Ag₃AsS₃
Band gap: 2.0 eV

CsBa₂GeS₄Cl
Band gap: 3.33 eV

Tl₃SbS₃
Band gap: 1.8 eV

Al₂Ag₂Bi₂S₃Cl₈
Band gap: 2.2 eV